Experiments find that BaSeO4 (Pnma) has a unit cell of a = 9.03 Å, b = 5.64 Å, c = 7.36 Å, 15.6 Å³ per atom.
Experiments find that CuH6C4PO4 (P21/c, 90 K) has a unit cell of 9.4 Å³ per atom.